[experimental] CaTiO3 (Pnma, 295 K): Approximate Sr fraction x in Ca1-xSrxTiO3 at which the shear angle of the pseudo-cubic subcell, which falls linearly as x rises, extrapolates to zero at room temperature: value = 0.4 Sr fraction of the Ca sites